| Compound | Band-gap energy (eV) |
|---|---|
| CsSbS6 | 2.25 |
| cesium antimonide (Cs3Sb) | 1.6 |
| Cs2HgSe2 | 2.9 |
| CsTl0.84Cl3 | 2.5 |
| Cs2MgSn3Se8 | 1.92 |
| CsCuZrS3 | 1.42 |
| Cs2SnCl2.35Br3.65 | 3.4 |
| caesium cadmium chloride (CsCdCl3) | 4.75 |
| Cs3Sb1.7Bi0.3Cl9 | 2.85 |
| caesium triiodide | 1.79 |